NdScO3 (Pnma, film, at 400 nm) by measurement -> refractive index 2.15
CaNb2O6 (Pbcn, along c) by measurement -> refractive index 2.19
LiBr (Fm-3m, at 589.3 nm) by measurement -> refractive index 1.784
NaCu2H3(SO5)2 (C2/m, at 589 nm, middle principal value) by measurement -> refractive index 1.655
Hg2Br2 (I4/mmm, at 632.8 nm, along c) by measurement -> refractive index 2.9818
SiC (P63mc, 4-layer polytype, at 589.3 nm, in the basal plane, 300 K) by measurement -> refractive index 2.6588
SrAl2(SiO4)2 (C2/c, at 589 nm, greatest principal value) by measurement -> refractive index 1.5871
Ag3SbS3 (R3c, at 671 nm, in the basal plane) by measurement -> refractive index 3.08